Bi₄Br₃IO₄ possesses a band gap of about 2.02 eV.

How wide is the band gap in strontia? It's 5.8 eV.

With a band gap of approximately 5.0 eV, Si₂Al₄O₄N₄ is a wide-gap material.

OV₃Zr₃ is a metal ($E_g$ = 0 eV).